E_g(rubidium calcium fluoride (RbCaF3)) = 10.9 eV.

Calcium diantimonide (CaSb2) is metallic, so its band gap is 0 eV.

With a band gap of approximately 10.5 eV, calcium chloride is an insulator.

Another example is Ca2Sb2O2S3, with a band gap of approximately 2.36 eV.

Another example is Ca5Mg4(VO4)6, with a band gap of about 2.59 eV.

Dicalcium plumbide is a narrow-gap material whose band gap is 0.46 eV.

CaGe3 is a metallic conductor, and has no band gap.

Ca5MnPb3 has no band gap: it is a metal.

Calcium indium sulfide (CaIn2S4) is known to have a band gap of about 1.98 eV.

The band gap of potassium calcium niobate (KCa2Nb3O10) is approximately 3.5 eV.